Band gap
- cadmium diiodide (CdI2): 3.5 eV
- C5H6IN3O2: 2.53 eV
- Pb3.0SBr2.6I1.5: 2.33 eV
- cesium germanium triiodide: 1.6 eV
- Sn2SbS2I3: 1.5 eV
- rhodium(III) iodide (RhI3): 1.2 eV